The valence and conduction bands of CaTiO3 are separated by 3.5 eV. Bi2OS2 exhibits an energy gap of 0.99 eV. The valence and conduction bands of LaNb3O9 are separated by 3.22 eV. For Te2V2O9, the energy gap is approximately 2.0 eV.